Cu₂PHO₅
Band gap: 3.2 eV

Pb₃P₂S₈
Band gap: 2.4 eV

InAs0.66P0.34
Band gap: 0.7 eV

SiP₂
Band gap: 2.0 eV

OsZrP
Band gap: 0 eV

MoP
Band gap: 0 eV